Experimental results

- LiH7C4O6 (P21/c, 25 K): unit cell (lab-measured) 9.02 Å³ per atom
- La1.85Sr0.15CuO4 (I4/mmm, high-temperature tetragonal): unit cell (lab-measured) a = 3.778 Å, c = 13.237 Å
- K2PH4O5 (Cc, 100 K): unit cell (lab-measured) 12.09 Å³ per atom
- Sm3F4S2 (I4/mmm): unit cell (lab-measured) c = 19.36 Å